The valence and conduction bands of RhAs₂ are separated by 1.15 eV. Ce₂Ge₅Rh₃ has no bandgap: it is a metal. RhSe₃ exhibits a bandgap of approximately 0.7 eV. The bandgap of Ca₃Rh₄Sn₁₃ is 0 eV, as it is metallic. LuRhO₃ is a semiconductor whose bandgap is around 2.2 eV. For RhV₃, the bandgap is zero. What is the bandgap of Ce₇Rh₃? It has none, as it is a metal. B₄Rh₄Tm is a metal, with no bandgap. Rh₂S₃ is a semiconductor with a bandgap of 0.8 eV. For EuRhIn, the bandgap is zero.